CaHg is metallic, so its gap is 0 eV. How wide is the gap in Ca2CdAs2? It's 1.0 eV.